compound & method & unit cell \\
\hline
KN3 (I4/mcm) & experiment & a = 6.113 Å \\
AsS (P21/c, 293 K) & experiment & 24.91 Å³ per atom \\
La2Rh5B4 (Fmmm) & experiment & a = 5.515 Å, b = 9.964 Å, c = 11.343 Å \\
Sr2CrWO6 (Fm-3m, powder) & experiment & a = 7.818 Å \\
ErTiFe11 (I4/mmm) & experiment & a = 8.481 Å, c = 4.783 Å \\
ZnTe (F-43m) & experiment & a = 6.079 Å, 28.08 Å³ per atom \\
BaHf0.8Zr0.2S3 (Pnma) & experiment & a = 7.023 Å, b = 9.934 Å, c = 7.01 Å \\
Zn3Fe2Se6O18 (P21/c, 293 K) & experiment & 13.73 Å³ per atom \\
SmNbO4 (C2/c, powder) & experiment & c = 5.12 Å \\
H12C6SN2O5 (P-1, 100 K) & experiment & 8.58 Å³ per atom \\
Y0.2Nd0.2Sm0.2Gd0.2Yb0.2B6 (Pm-3m, cubic CaB6-type) & experiment & a = 4.122 Å \\
Y1.6La0.4Ni7 (R-3m, 3-layer polytype) & experiment & a = 4.98 Å, c = 36.335 Å \\
Sb3Au3F22 (Pc) & experiment & 14.50 Å³ per atom \\
K2OsNCl5 (Pnma) & experiment & a = 13.267 Å, b = 9.842 Å, c = 6.844 Å, 24.82 Å³ per atom \\
PuPd3 (Pm-3m, cubic AuCu3 type) & experiment & a = 4.105 Å \\
CuBr (F-43m) & experiment & a = 5.695 Å \\